Band gap
- LiBaF3: 9.8 eV
- Ba2ScTaO6: 4.66 eV